GdFeO3 is a semiconductor. Its band gap is 2.21 eV.

What is the band gap of GdScS3? It is 2.1 eV.

Another example is Gd2CCl2, with a band gap of around 0.39 eV.

Take the band gap of Gd2SiO5 to be 5.95 eV.